{"formula": "CaSi2O5 (C2/c, monoclinic titanite A2/a): K' from third-order Birch-Murnaghan fit", "source": "experimental", "value [1]": 4.9}
{"formula": "In (I4/mmm, powder, 78 K): axial ratio c/a of the face-centred tetragonal cell (1 for fcc) at 78 K, in In with 6.000 at.% Sn", "source": "experimental", "value [1]": 1.1024}
{"formula": "HfB2 (P6/mmm, powder): Pressure derivative K0' = dK/dP of the bulk modulus of HfB2 at zero pressure, from a third-order Birch-Murnaghan fit (K0 = 282 GPa) to the hydrostatic cell volume against pressure up to 50 GPa (positive means the crystal stiffens under compression)", "source": "experimental", "value [1]": 3.38}
{"formula": "Si(Bi3O5)4 (I23, powder): Pressure derivative of the bulk modulus of Bi12SiO20, B' = dB/dP (positive means stiffening under compression), from a third-order Birch-Murnaghan fit below 15 GPa with B0 = 63 GPa", "source": "experimental", "value [1]": 6.6}
{"formula": "CaGeO3 (Pnma, orthorhombic GdFeO3-type perovskite, 300 K): K' from third-order Birch-Murnaghan", "source": "experimental", "value [1]": 6.1}
{"formula": "LaS (Fm-3m, powder): Relative volume V/V0 of NaCl-type LaS compressed to just before its B1 to B2 transition at 27-28 GPa (V0 is the volume at ambient pressure)", "source": "experimental", "value [1]": 0.82}
{"formula": "W (Im-3m, 300 K): Curvature of the volume-pressure curve of bcc W at room temperature: K0' = dK/dP at zero pressure (positive: the crystal stiffens as it is compressed), from a Vinet fit to measured P-V data up to 33.5 GPa, with V0 = 31.71 A^3 per cell and K0 = 308 GPa; uncertainty 0.05", "source": "experimental", "value [1]": 4.2}
{"formula": "Ge3(BiO3)4 (I-43d): EPR g factor of dilute Cr3+ (3d3, spin 3/2) on the Bi site of Bi4Ge3O12, with the field perpendicular to the site's trigonal <111> axis (free electron: 2.0023). This is the minority Cr centre; most Cr is Cr4+ on the Ge site", "source": "experimental", "value [1]": 1.963}
{"formula": "B6O (R-3m, powder, trigonal, alpha-B12 structural type, 300 K): B0' from 300 K Vinet equation of state", "source": "experimental", "value [1]": 6}
{"formula": "BaClF (P4/nmm, powder, 295 K): Pressure derivative of the bulk modulus, dB/dP at zero pressure (positive: stiffens under compression), from a Murnaghan fit of cell volume against pressure up to about 21 GPa at room temperature; uncertainty 0.5", "source": "experimental", "value [1]": 5.2}
{"formula": "Os (P63/mmc, powder, 300 K): Pressure derivative of the isothermal bulk modulus at zero pressure, K0' = dK/dP, from a third-order Birch-Murnaghan fit to cell volumes under hydrostatic pressure of 0 to 75 GPa at 300 K (K0 = 410.9 GPa); positive means stiffening on compression", "source": "experimental", "value [1]": 3.97}
{"formula": "PrMnO3 (Pnma, powder, orthorhombic perovskite, 300 K): B0' at room pressure, Murnaghan fit", "source": "experimental", "value [1]": 4.5}
{"formula": "Zr (P63/mmc, alpha (hcp)): K' from 3rd order Birch-Murnaghan fit", "source": "experimental", "value [1]": 3}
{"formula": "Ni (Fm-3m, (110) face): Critical exponent beta1 with which the surface magnetization of clean Ni(110) falls to zero on warming to the Curie point, M proportional to (1 - T/Tc)^beta1, for 1 - T/Tc from about 0.002 to 0.1 (uncertainty 0.02)", "source": "experimental", "value [1]": 0.79}
{"formula": "CaF2 (Pnma, powder): Zero-pressure cell volume of cotunnite CaF2 (Pnma) divided by that of cubic fluorite CaF2 (Fm-3m); below 1 means Pnma is denser. The Pnma volume is extrapolated from high-pressure diffraction data; uncertainty 0.01", "source": "experimental", "value [1]": 0.94}
{"formula": "Sn (Im-3m, polycrystal, 295 K): Pressure derivative dB/dP of the bulk modulus of bcc Sn at 76 GPa and room temperature (positive: stiffens on compression), from a Birch-Murnaghan fit of volumes from 76 to 230 GPa", "source": "experimental", "value [1]": 3.8}
{"formula": "Bi2Se3 (R-3m, powder, rhombohedral tetradymite, 300 K): B0' at zero pressure, Birch-Murnaghan fit", "source": "experimental", "value [1]": 2.9}
{"formula": "TaN (P-62m): Pressure derivative of the bulk modulus, K0' = dK/dP at zero pressure, of hexagonal epsilon-TaN, from a third-order Birch-Murnaghan fit (K0 = 288 GPa) to cell volume against pressure; positive means stiffening on compression; uncertainty 0.5", "source": "experimental", "value [1]": 4.7}
{"formula": "BaF2 (Fm-3m, powder): Volume per formula unit of hexagonal P63/mmc (Ni2In-type) BaF2, extrapolated to zero pressure, divided by that of fluorite BaF2 (below 1 means the hexagonal phase is denser)", "source": "experimental", "value [1]": 0.85}
{"formula": "TiAl (P4/mmm): Axial ratio c/a of gamma-TiAl (four-atom face-centred L1_0 cell) when 5 at.% Zr replaces Ti in a Ti-44Al-0.2B alloy; it falls from 1.0124 without Zr", "source": "experimental", "value [1]": 1.0069}
{"formula": "GaCuO2 (R-3m, 3-layer polytype): Isothermal mode Grüneisen parameter (B0/ω)(dω/dP) of the Eg Raman mode (368 cm-1) of delafossite CuGaO2, from its measured pressure shift; positive means stiffening under compression", "source": "experimental", "value [1]": 1.53}
{"formula": "RbTaO3 (Amm2, powder, 200 K): Axial ratio c/a of the tetragonal P4mm perovskite phase at 200 K", "source": "experimental", "value [1]": 1.01}
{"formula": "SiO2 (P3221, 40 K): Largest principal g factor of the unpaired electron of the E'4 centre (one hydrogen atom in an oxygen vacancy) in alpha-quartz at 40 K", "source": "experimental", "value [1]": 2.0016}
{"formula": "BeTe (F-43m): Volume of zinc-blende BeTe as a fraction of its zero-pressure volume, Vt/V0, at which it transforms to the NiAs structure under compression", "source": "experimental", "value [1]": 0.715}